Strontium chromate(VI) (SrCrO₄) is known to have a bandgap of 2.44 eV. Co₂CrAl is a metallic conductor, and has no bandgap. Mercury chromium selenide (HgCr₂Se₄) (Eg = 0.84 eV) is a semiconductor. The accepted value for the bandgap of CrPS₄ (C2) is 2.0 eV. The bandgap of barium chromate (2.63 eV) is narrower than that of chromium tantalate (2.82 eV).